Table 1. Energy gap of some solids
Material	Eg (eV)
Fe2B2O5	3.6
YbVO4	3.79
Fe2TiO5	2.2
Eu2MnGe2S6O	2.34
Ba2V2O7	3.09
Sr2YTaO6	4.7